- PrNbO4 (C2/c, polycrystal, 97.5% dense, 323 to 973 K): linear thermal expansion coefficient (measured) 16 10⁻⁶/K
- Al1.977Fe0.028Si0.995O5 (Pnma, along a, 273 K): linear thermal expansion coefficient (measured) 7.7 10⁻⁶/K
- KYb(WO4)2 (C2/c, powder, along b, 298 to 773 K): linear thermal expansion coefficient (measured) 2.6 10⁻⁶/K
- NaBF4 (Cmcm, powder, 293 to 513 K): linear thermal expansion coefficient (measured) 84 10⁻⁶/K
- Cs2Ba(MoO4)2 (R-3m, 298 to 673 K): linear thermal expansion coefficient (measured) 14 10⁻⁶/K
- NiCoMnAl (Pm-3m, 340 K): linear thermal expansion coefficient (measured) 20 10⁻⁶/K
- Lu (P63/mmc, along c, 295 K): linear thermal expansion coefficient (measured) 20 10⁻⁶/K
- Al0.73Sc0.27N (P63mc, film, along c, 298 to 873 K): linear thermal expansion coefficient (measured) 4.4 10⁻⁶/K
- Fe2.92Ge1.02Te2 (P63/mmc, 295 K): linear thermal expansion coefficient (measured) 17 10⁻⁶/K
- Sr2NbAlO6 (Fm-3m, 300 K): linear thermal expansion coefficient (measured) 8.5 10⁻⁶/K
- CuInSe2 (I-42d, powder, in the basal plane, 300 K): linear thermal expansion coefficient (measured) 9.2 10⁻⁶/K
- LiCl (Fm-3m, 300 K): linear thermal expansion coefficient (measured) 44 10⁻⁶/K
- Zn0.876Cu1.124 (Pm-3m, 293 to 373 K): linear thermal expansion coefficient (measured) 20 10⁻⁶/K
- Zr2Co0.889Ni0.111 (I4/mcm, in the basal plane, 303 to 573 K): linear thermal expansion coefficient (measured) 20 10⁻⁶/K
- Zr2Co0.176Ni0.824 (I4/mcm, 303 to 573 K): linear thermal expansion coefficient (measured) 8.3 10⁻⁶/K
- UNiGa (P-62m, along c, 300 K): linear thermal expansion coefficient (measured) 5.2 10⁻⁶/K